GePtYb is a metal ($E_g$ = 0 eV).

CaPtIn2 is a metal ($E_g$ = 0 eV).

PtTl2 is metallic, so its band gap is 0 eV.

Pt2Y3 is a metal ($E_g$ = 0 eV).